Reported measurements

- YCo5 (P6/mmm): Fraction of the 3g cobalt sites (those in the yttrium-free plane) occupied by Ni in YCo4.5Ni0.5, where Ni replaces 10% of the Co; below the random share of 0.10, so Ni prefers 2c to 3g: value (measured) 0.06 site fraction